How wide is the forbidden gap in La2MoO6? It's 3.65 eV. Gd2InSbO7 possesses a forbidden gap of 2.9 eV. For Ca2CuO3, Eg = 1.7 eV. Take the forbidden gap of Ag2WO4 to be 3.21 eV. Cu6Ge6O24H12 exhibits a forbidden gap of 3.76 eV. NiCr2O4 (Eg = 1.8 eV) is a semiconductor. The conduction band of KClO3 lies about 8.0 eV above its valence band. KZn2BO3Br2 is known to have a forbidden gap of 5.93 eV. LaSO is a semiconductor with a forbidden gap of 2.56 eV. What is the forbidden gap of PbVO2(SeO3)F? It is 2.69 eV.